For InI3 (P21/c), the bandgap is 2.71 eV. AgH3C4IN's bandgap is about 2.92 eV. Sb5O7I's bandgap is approximately 3.3 eV. Pb0.9Cd0.1I2 has a bandgap of 2.4 eV. Lutetium triiodide (LuI3) is characterized by a bandgap of approximately 4.2 eV. The conduction band of caesium iodate (CsIO3) lies about 4.2 eV above its valence band. Cesium triiodide is a semiconductor. Its bandgap is around 1.79 eV. How wide is the bandgap in germanium(II) iodide (GeI2)? It's around 2.59 eV. Bi2ClIO2's bandgap is 1.86 eV. The accepted value for the bandgap of Sn2SbSe2I3 is 1.22 eV.